Measured properties

NaFeO2 (R-3m, powder): approximate plateau voltage against Na metal for reversibly taking Na out of layered NaFeO2, over 80–100 mAh/g (numerically the free energy in eV to move one Na into the metal, at high vacancy content) by measurement -> value 3.3 V